## CuH4(OF)2 (C2/m, at 589 nm, greatest principal value)
Measured results
refractive index: 1.54